Some typical values of the band gap are 2.85 eV for SmHfO2N, 2.0 eV for BC2N, 2.2 eV for Al5C3N, 2.08 eV for MnAs3H4S6N, 4.9 eV for BeGeN2, 4.16 eV for LiGe2N3, 1.63 eV for SrTiN2, 0 eV for neptunium nitride, 1.2 eV for lanthanum tungsten nitride (LaWN3) and 4.0 eV for Zn3WN4.